Table 3. Forbidden gap of some solids
Material	Eg (eV)
In0.14Ga0.86Sb	0.55
Ti0.95Sb0.05O2	3.1
ZnSnSb2	0.4
Ca(ZnSb)2	0.26